With a bandgap of 1.55 eV, Ag2In2GeSe6 is a semiconductor.

Ba3GeTeS4 has a bandgap of around 2.5 eV.

LaPt2Ge2 is a metal (E_g = 0 eV).

Consider Cu0.635Ga0.62Ge0.375S2, which has a bandgap of around 2.29 eV.